Table 4. Energy gap of some solids
Material	$E_g$ (eV)
Re6Se8Cl2	1.58
NaSbSe2	1.3
BaV2SeO8	2.13
Cu2BaGeSe4	1.88
hafnium triselenide (HfSe3)	1.02
InSb2Se4Br	1.35
Cs2FeP2Se6	2.02
titanium(IV) selenide (TiSe2)	0.08
Ga2Se3 (sphalerite)	1.98
FePSe3	1.3